The band gap is 0 eV for CaBi2, 3.99 eV for Ca2BN2Cl, 0.17 eV for CaAs3, 8.3 eV for dicalcium diphosphate, 4.3 eV for calcium pyroniobate (Ca2Nb2O7) and 1.55 eV for calcium manganese oxide (CaMnO3).